Ga0.999Eu0.001N is a wide-gap material with a band gap of 3.39 eV. Take the band gap of LiGaSiS4 to be about 4.11 eV.